The conduction band of SrHgGeSe4 lies about 2.42 eV above its valence band.

The valence and conduction bands of HgI2 (tetragonal) are separated by 2.13 eV.

Eg(Hg7InS6Cl5) = 2.54 eV.

The band gap of CsHgYSe3 (2.54 eV) is narrower than that of Cs2HgSe2 (2.9 eV).

With a band gap of approximately 2.05 eV, Tl2Hg3S4 is a semiconductor.